| Crystal | Forbidden gap (eV) |
|---|---|
| TlMg | 0 |
| LiLaMgWO₆ | 3.7 |
| MgY₂S₄ | 2.38 |
| Eu(MgBi)₂ | 0.3 |